The band gap in Al2CdSe4 amounts to about 2.95 eV.

RbSc(SeO3)2 exhibits a band gap of approximately 4.9 eV.

The accepted value for the band gap of Al2Se3 is around 3.1 eV.

TlDyP2Se6 possesses a band gap of approximately 2.03 eV.

What is the band gap of PtBiSe? It has none, as it is a metal.

The valence and conduction bands of Pb0.97Sn0.03Se are separated by approximately 0.24 eV.

The accepted value for the band gap of Sr2ZnCu2(SeO)2 is 2.16 eV.

Pb0.91Ge0.09Se has a band gap of 0.28 eV.

Fe2SiSe4 and Zn0.59Be0.41Se have band gaps of 0.66 and 3.64 eV, respectively.